Table 1. Gap of some solids
Material	E_g (eV)
LaS3Y	2.0
Li2EuGeS4	2.54
nickel subsulphide (Ni3S2)	0
K(NiS)2	0